Cs3Bi1.34Sb0.66Br9
Forbidden gap: 2.49 eV

CsSnBr2.01Cl0.99
Forbidden gap: 2.1 eV

RbPb2Br5
Forbidden gap: 3.51 eV

Cs2Sn0.25Ti0.75Br6
Forbidden gap: 1.81 eV

PbBr2
Forbidden gap: 4.23 eV

LaBr3
Forbidden gap: 5.3 eV